Values from experiment

By experiment, one obtains for SnTe (Fm-3m) a Poisson's ratio of 0.267.
By experiment, one obtains for PuO2 (Fm-3m, polycrystal) a Poisson's ratio of 0.319.
By experiment, one obtains for SnO2 (P42/mnm) a Poisson's ratio of 0.29.
Measurements on ThO2 (Fm-3m, polycrystal, 298 K) yield a Poisson's ratio of 0.297.
By experiment, one obtains for LaHo2NbO7 (Cmcm, 96.8% dense) a Poisson's ratio of 0.256.